The band gap of K2PdBr4 is 1.82 eV.

With a band gap of approximately 3.1 eV, KVO3 is a wide-gap material.

It takes 1.51 eV to lift an electron across the band gap of K2Hg6S7.

KSb is known to have a band gap of about 0.9 eV.